For Ti0.96Cu0.04O2, E_g = 3.06 eV.

For Ca2CuO2Cl2, the bandgap is around 2.04 eV.

For SrCu2O2, the bandgap is approximately 3.3 eV.

E_g(Cu0.635Ga0.62Ge0.375S2) = 2.29 eV.

The accepted value for the bandgap of CuIn3Se5 is 1.21 eV.

Cu6PS5Br exhibits a bandgap of 2.2 eV.

How wide is the bandgap in CuSeO3? It's approximately 3.9 eV.

For Cu0.68Ga0.64Ge0.35S2, E_g = 2.3 eV.

Cu3Pt has no bandgap: it is a metal.

MnCuSb is a metallic conductor, and has no bandgap.